Values from experiment

SiO2 (P3121): Number of unpaired electrons (total spin S = 1/2) carried by one E'4 centre in alpha-quartz, the dilute defect in which one H atom occupies the site of a missing O atom, from EPR at room temperature | measured | value 1 unpaired electron per centre